Nb3Sn is metallic, so its band gap is 0 eV.

YNbO4 is known to have a band gap of about 4.4 eV.

The accepted value for the band gap of LiNb0.11Ta0.89O3 is 4.01 eV.

The band gap is 3.2 eV in NbO2F, against 0.88 eV in NbO2.

The accepted value for the band gap of HoNbO4 is 4.93 eV.

What is the band gap of Nb0.6Ir0.4? It has none, as it is a metal.

NbI5 has a 1.0 eV band gap.

What is the band gap of NbSe2? It has none, as it is a metal.

NiNb2O6 is characterized by a band gap of about 2.2 eV.